[measured] InSb (F-43m, film, 295 K): Approximate decrease of the band gap (optical absorption edge) of InSb per 1% of Sb atoms replaced by Bi, at room temperature, up to 2.4% Bi; positive means the gap narrows: value = 35 meV per % Bi
[measured] GaSb (F-43m, film, 295 K): Change of the room-temperature fundamental band gap E0 per 1% of Sb replaced by Bi, linear fit for 0 to 4.25% Bi; negative means the gap narrows: value = -36.5 meV per % Bi
[measured] InSb (F-43m, 300 K): Decrease of the band gap of bulk InSb at 300 K per 1% of Sb atoms replaced by Bi (approximate; positive means the gap narrows): value = 30 meV per % Bi